The forbidden gap is 1.8 eV for CdEr2S4, 2.42 eV for RbEr2AsS7, 2.32 eV for Cu2EuGeS4, 0.68 eV for EuMn2P2, 2.0 eV for EuTe, 0 eV for EuRhIn, 0 eV for Eu, 0.5 eV for Eu3InP3, 0.3 eV for Eu(MgBi)2 and 0 eV for EuGePt.